formula, source, unit cell
NdCuSi (P63/mmc), experimental, "a = 4.21 Å, c = 7.822 Å, 20.01 Å³ per atom"